- ThCl4 (I41/amd): unit cell (measured) a = 8.486 Å, c = 7.465 Å, 26.88 Å³ per atom